| Crystal | Bandgap (eV) |
|---|---|
| Cu0.735Ga0.71Ge0.285S2 | 2.11 |
| Cu2GeS0.6Se2.4 | 1.07 |
| Li2SrGeS4 | 3.75 |
| Li2BaGeS4 | 3.66 |
| Eu2ZnGe2S6O | 2.35 |
| Tl2GeS3 | 2.3 |
| Ge0.969Ga0.026Mo0.005O2 | 4.6 |
| UPt2Ge2 | 0 |
| La3Ge2S8I | 3.1 |
| CsGeI3 | 1.6 |